Measured properties

Nb (Im-3m, below 10 K, by thermal relaxation calorimetry, on a single crystal) | measured | Sommerfeld coefficient 7.6 mJ/(mol K²)
NbGaNi2 (Fm-3m) | measured | Sommerfeld coefficient 6.5 mJ/(mol K²)
Tl2Mo6Se6 (P63/m, with about 6% of the Tl missing, from 1.3 to 10 K, by relaxation calorimetry, on a single crystal) | measured | Sommerfeld coefficient 0.91 mJ/(mol K²)
Sn (I41/amd, from the heat capacity) | measured | Sommerfeld coefficient 1.78 mJ/(mol K²)
SmOs4Sb12 (Im-3, roughly, from 3.5 to 20 K, from the heat capacity, on many single crystals) | measured | Sommerfeld coefficient 880 mJ/(mol K²)
TaRuSi (Ima2, at low temperatures, from the heat capacity, on a polycrystal) | measured | Sommerfeld coefficient 7.85 mJ/(mol K²)
Al2Mo3C (P4132, above 5.5 K, by relaxation calorimetry, on a polycrystal) | measured | Sommerfeld coefficient 18.65 mJ/(mol K²)
As4U3 (I-43d) | measured | Sommerfeld coefficient 249 mJ/(mol K²)
LaAl3Au (I4mm, from the heat capacity, on a polycrystal) | measured | Sommerfeld coefficient 3.24 mJ/(mol K²)
HfOs2 (P63/mmc, from the heat capacity, on a polycrystal) | measured | Sommerfeld coefficient 9.82 mJ/(mol K²)
LuNi2B2C (I4/mmm, at low temperatures, by heat capacity in 9 T, on a polycrystal) | measured | Sommerfeld coefficient 20.6 mJ/(mol K²)
U2Pd2In (P4/mbm, from the specific heat) | measured | Sommerfeld coefficient 393 mJ/(mol K²)
LuNi4P2 (P42/mnm, below 10 K, from the heat capacity, on a polycrystal) | measured | Sommerfeld coefficient 15.6 mJ/(mol K²)
Co2MnGa (Fm-3m, below 20 K, from the heat capacity, on a single crystal) | measured | Sommerfeld coefficient 12.2 mJ/(mol K²)
Sr2RuO4 (I4/mmm, from 1.5 to 7 K, from the heat capacity, on a single crystal) | measured | Sommerfeld coefficient 38.2 mJ/(mol K²)
In2Bi (P63/mmc, at a low temperature, by relaxation calorimetry, on a polycrystal) | measured | Sommerfeld coefficient 10.62 mJ/(mol K²)
Te2Pd (P-3m1, from 0.4 to 3 K, from the normal state's heat capacity, on a single crystal) | measured | Sommerfeld coefficient 6.01 mJ/(mol K²)
Pt2SnU2 (P42/mnm, by heat capacity) | measured | Sommerfeld coefficient 327 mJ/(mol K²)
TaC (Fm-3m, give or take 0.8, from the normal state's heat capacity, on a pressed powder) | measured | Sommerfeld coefficient 3.1 mJ/(mol K²)
TaS2 (P63/mmc, below a charge-density-wave transition at 76 K, on a single crystal) | measured | Sommerfeld coefficient 8.8 mJ/(mol K²)
LaSn3 (Pm-3m) | measured | Sommerfeld coefficient 11.7 mJ/(mol K²)
SrMoO3 (Imma, roughly, from the heat capacity, on single crystals) | measured | Sommerfeld coefficient 7.9 mJ/(mol K²)
CeSiRu (P4/nmm, from the specific heat) | measured | Sommerfeld coefficient 175 mJ/(mol K²)
LaNi2Ge2 (I4/mmm, from 2.93 to 6.41 K, from the heat capacity, on a polycrystal) | measured | Sommerfeld coefficient 12.4 mJ/(mol K²)
BaPt4Ge12 (Im-3, at a low temperature, from the heat capacity, on a polycrystal) | measured | Sommerfeld coefficient 42 mJ/(mol K²)
YIr2Si2 (P4/nmm, from the heat capacity, on a polycrystal) | measured | Sommerfeld coefficient 8 mJ/(mol K²)
NbAlNi2 (Fm-3m) | measured | Sommerfeld coefficient 11.03 mJ/(mol K²)
Zr5Sn3 (P63/mcm, from the heat capacity, on a polycrystal) | measured | Sommerfeld coefficient 14 mJ/(mol K²)
V3Si (Pm-3n, below a martensitic transformation at 21.2 K, by heat capacity, on a single crystal) | measured | Sommerfeld coefficient 53 mJ/(mol K²)
Ti3Ir (Pm-3n, from the heat capacity, on a polycrystal) | measured | Sommerfeld coefficient 22.5 mJ/(mol K²)
TaReSi (Ima2, below 15 K, from the heat capacity, on a polycrystal) | measured | Sommerfeld coefficient 5.38 mJ/(mol K²)
Nb3Ga (Pm-3n, give or take 8, by heat capacity) | measured | Sommerfeld coefficient 46 mJ/(mol K²)